Another example is sodium bromide, with a gap of 7.5 eV.

CsPb2Cl1.77Br3.23 possesses a gap of about 3.91 eV.

How wide is the gap in Cs2SnCl5.11Br0.89? It's around 4.42 eV.

CsPb2Cl3.57Br1.43 exhibits a gap of 4.1 eV.